SrSi2O2N2 (Eg = 5.88 eV) is an insulator.

What is the bandgap of C5H6ClN3O2? It is around 2.87 eV.